It takes 6.26 eV to lift an electron across the bandgap of RbZn2BO3Cl2.

ZnSe is a semiconductor with a bandgap of 2.7 eV.

Another example is ZnSc2S4, with a bandgap of 2.1 eV.

YbMnO3 possesses a bandgap of 1.35 eV.

The valence and conduction bands of YbSe are separated by 1.35 eV.

YbRh2Si2 is a metal (Eg = 0 eV).